Values from experiment

Q: What magnetic order has been measured for LaMnSbO (P4/nmm, in a C-type pattern, at 1.5 K, by neutron diffraction, on a powder)?
A: antiferromagnetic.

Task: give the experimental result for Nd3RuO7 (P21/m, with Ru moments antiparallel along each chain, at 1.5 K, by neutron diffraction, on a powder, for Ru).
Answer: magnetic order antiferromagnetic

Q: What magnetic order has been measured for CeRhIn4.8Sn0.2 (P4/mmm, tetragonal HoCoGa5-type)?
A: antiferromagnetic.

Task: give the experimental result for CeRhIn4.74Sn0.26 (P4/mmm, tetragonal HoCoGa5-type).
Answer: magnetic order antiferromagnetic

Task: give the experimental result for YbMn2Sb2 (P-3m1, of the Mn moments, down to 2 K, by susceptibility and heat capacity, on a single crystal, for Mn).
Answer: magnetic order antiferromagnetic

Q: What magnetic order has been measured for MnC2(SN)2 (C2/m, at 1.5 K, by neutron diffraction, on a powder)?
A: antiferromagnetic.

Task: give the experimental result for Ce7Ni3 (P63mc, of the Ce moments, down to 0.35 K, by AC magnetic susceptibility, on a polycrystal, for Ce).
Answer: magnetic order antiferromagnetic

Q: What magnetic order has been measured for SmAu3Al7 (R-3c, incommensurate, with k = (0.30, 0, 1.33), at 0.3 K, by neutron diffraction, on a single crystal)?
A: antiferromagnetic.

Task: give the experimental result for PrCoAl4 (Pmma, of the Pr moments, in an amplitude-modulated pattern, down to 1.5 K, by neutron diffraction, on a powder, for Pr).
Answer: magnetic order antiferromagnetic

Q: What magnetic order has been measured for Y2Ni7 (R-3m, rhombohedral Gd2Co7 type)?
A: ferromagnetic.

Q: What magnetic order has been measured for Pr2Ir2O7 (Fd-3m, down to 0.03 K)?
A: none.

Task: give the experimental result for FeCrAs (P-62m, powder, hexagonal Fe2P type).
Answer: magnetic order antiferromagnetic

Task: give the experimental result for CeInAg2 (Fm-3m, in a type-I pattern on the face-centred cubic cerium lattice, by neutron diffraction, at low temperature).
Answer: magnetic order antiferromagnetic

Q: What magnetic order has been measured for FeF2 (P42/mnm, at low temperature)?
A: antiferromagnetic.

Q: What magnetic order has been measured for Er4InNi2Ge4 (C2/m, of the Er moments, for Er)?
A: antiferromagnetic.

Task: give the experimental result for CePd2As2 (I4/mmm, ceramic, ThCr2Si2-type tetragonal).
Answer: magnetic order antiferromagnetic

Task: give the experimental result for CrSb (P63/mmc, hexagonal NiAs-type).
Answer: magnetic order antiferromagnetic

Q: What magnetic order has been measured for GdNi5 (P6/mmm, of the Gd moments, at low temperature, for Gd)?
A: ferromagnetic.

Task: give the experimental result for Cs2CoCl4 (Pnma, orthorhombic Pnma, 0.08 K).
Answer: magnetic order antiferromagnetic

Q: What magnetic order has been measured for SmBi (Fm-3m, down to 1.8 K, by magnetic susceptibility, on a single crystal)?
A: antiferromagnetic.

Task: give the experimental result for MnPd5P (P4/mmm, tetragonal anti-CeCoIn5 type).
Answer: magnetic order ferromagnetic

Q: What magnetic order has been measured for Sr3Fe2O7 (I4/mmm, in an incommensurate pattern, by neutron diffraction, on a single crystal, at low temperature)?
A: antiferromagnetic.

Task: give the experimental result for BaMnAsF (P4/nmm, powder, tetragonal ZrCuSiAs-type, 4 K).
Answer: magnetic order antiferromagnetic

Q: What magnetic order has been measured for CuO4Se (Pnma, in a collinear A-type pattern, at 7.2 K, by neutron diffraction, on a powder)?
A: antiferromagnetic.

Q: What magnetic order has been measured for HoCr2Si2 (I4/mmm, of the Cr moments, for Cr)?
A: antiferromagnetic.

Q: What magnetic order has been measured for YCrO4 (I41/amd, tetragonal zircon-type)?
A: ferromagnetic.

Task: give the experimental result for Er3Cu4Sn4 (C2/m, with an incommensurate modulation on one of two Er sites, at 1.4 K, by neutron diffraction, on a powder).
Answer: magnetic order antiferromagnetic

Q: What magnetic order has been measured for LuNi2B2C (I4/mmm)?
A: none.

Task: give the experimental result for ErGa3 (Pm-3m, in a modulated pattern).
Answer: magnetic order antiferromagnetic

Task: give the experimental result for Pr2Ru2O7 (Fd-3m, of the Ru moments, with k = (0, 0, 0), at 1.5 K, by neutron diffraction, on a powder, for Ru).
Answer: magnetic order antiferromagnetic

Q: What magnetic order has been measured for TiFeO3 (R3c, with weak ferromagnetism from canting, by magnetic susceptibility and heat capacity, on a polycrystal, at low temperature)?
A: antiferromagnetic.

Task: give the experimental result for PuSe (Fm-3m).
Answer: magnetic order none